Laboratory data

CsSnCl3 (Pm-3m, at room temperature, by diffuse reflectance, on a powder) by measurement -> optical gap 2.8 eV
SrZn2P2 (P-3m1, an indirect gap, at an unstated temperature, from a diffuse-reflectance Tauc plot, on a powder) by measurement -> optical gap 1.7 eV
Mg(SbO3)2 (P42/mnm, powder, optical) by measurement -> optical gap 4.3 eV
Sr3BiN (Pm-3m, at an unstated temperature, by diffuse reflectance, on a powder) by measurement -> optical gap 0.9 eV
Cd3As2 (I41/acd, infrared reflectivity, 5 K) by measurement -> optical gap 0.1 eV
PdSe2 (Pbca, monolayer, layered pentagonal, optical transmission and reflection) by measurement -> optical gap 1.4 eV
DyNbO4 (C2/c, from a fit with excitons, not a Tauc plot, at room temperature, by diffuse reflectance, on a powder) by measurement -> optical gap 4.9 eV
Y1.99Eu0.01SO2 (P-3m1, host exciton peak in room-temperature photoluminescence excitation) by measurement -> optical gap 4.7 eV
PdO (P42/mmc, film, extrapolated onset of strong optical absorption) by measurement -> optical gap 2.1 eV
LuPO4 (I41/amd, host exciton creation energy) by measurement -> optical gap 8.6 eV
Cu2O (Pn-3m, film, optical transmittance) by measurement -> optical gap 2.2 eV
BN (P63/mmc, monolayer, hexagonal monolayer, deep-UV reflectance, 10 K) by measurement -> optical gap 6.1 eV
In1.98Hf0.02O3 (Ia-3, film, optical transmission) by measurement -> optical gap 3.9 eV
ZnCr2Se4 (Fd-3m, at room temperature, by optical measurement, on a single crystal) by measurement -> optical gap 1.3 eV
C22H14 (P21, transmission EELS, 20 K) by measurement -> optical gap 3.2 eV
Cs2PtI6 (Fm-3m, powder, UV-vis-NIR with integrating sphere) by measurement -> optical gap 1.3 eV
Cs2SnI0.43Cl5.57 (Fm-3m, UV-vis diffuse reflectance) by measurement -> optical gap 3.3 eV
Rb2HC3N3O3 (Cmcm, UV absorption cut-off edge) by measurement -> optical gap 5.0 eV
CsEuCl3 (P4/mbm, powder, diffuse reflectance) by measurement -> optical gap 2.9 eV
KZn2BCl2O3 (R32, UV absorption edge (193 nm)) by measurement -> optical gap 6.4 eV
La3WO6Cl3 (P63/m, powder, diffuse reflectance) by measurement -> optical gap 3.8 eV
C22H14 (P-1, lowest singlet exciton) by measurement -> optical gap 1.9 eV
Al0.41In0.03Ga0.56N (P63mc, spectroscopic ellipsometry, in the basal plane, 295 K) by measurement -> optical gap 4.1 eV
ZnSe (P63mc, nanostructure, 1.47 nm, First exciton peak in UV-visible absorption) by measurement -> optical gap 3.6 eV
WS2 (P63/mmc, monolayer, 2H monolayer, photoluminescence, 80 K) by measurement -> optical gap 2.0 eV
CsPb2Cl5 (I4/mcm, tetragonal layered, optical absorption) by measurement -> optical gap 4.3 eV
NbBiO4 (Pnna, at an unstated temperature, by diffuse reflectance, on a polycrystal) by measurement -> optical gap 3.1 eV
NaYS2 (R-3m, at room temperature, from photoluminescence excitation spectra, on an Eu-doped single crystal) by measurement -> optical gap 4.0 eV
Sr0.99Eu0.01Al4O7 (C2/c, host absorption edge in VUV luminescence excitation, 300 K) by measurement -> optical gap 6.1 eV
In4Sn3O12 (R-3, UV absorption edge) by measurement -> optical gap 3.8 eV
Mo0.21W0.79S2 (P63/mmc, 1 layer, A exciton in transmission, 0 K) by measurement -> optical gap 2.0 eV
SnSe2 (P-3m1, piezoreflectance, 300 K) by measurement -> optical gap 1.2 eV